Band gap
- CaSnN2: 2.3 eV
- Y3Si5N9O: 4.0 eV
- Zr3N4 (I-43d): 1.6 eV
- thorium(IV) nitride (Th3N4): 1.7 eV
- Sr3.00N0.92O0.060Sb1.00: 1.15 eV
- Mn3AlN: 0 eV
- hafnium(IV) nitride: 1.8 eV
- Na2HC3N3O3: 5.06 eV
- SrSi6N8: 3.6 eV
- Zn3WN4: 4.0 eV